Li2SnS3 is a semiconductor with a forbidden gap of approximately 2.38 eV.

For Cr2S3, the forbidden gap is 0.9 eV.

Hf3SeS5 exhibits a forbidden gap of approximately 1.73 eV.

LiBa2GaS4 is known to have a forbidden gap of around 3.54 eV.

GaS has a 2.5 eV forbidden gap.

Take the forbidden gap of CsCuCe2S6 to be about 2.0 eV.